CuGa0.95In0.05S2 is a semiconductor. Its gap is about 2.41 eV. CuInS0.8Se1.2's gap is around 1.09 eV. Cadmium thioindate is a semiconductor whose gap is 2.28 eV. InPS4's gap is around 3.44 eV.